TiSe2 is a narrow-gap material whose band gap is about 0.08 eV.

MgSrSnSe4 exhibits a band gap of 1.8 eV.

Pb2NbO2(SeO3)2Cl is known to have a band gap of 3.67 eV.

Take the band gap of PbTe0.6Se0.35S0.05 to be 0.31 eV.